Y2O3
Bandgap: 5.6 eV

CsIO2F2
Bandgap: 4.5 eV

ThSO
Bandgap: 2.22 eV

KBa2Ta3O10
Bandgap: 3.5 eV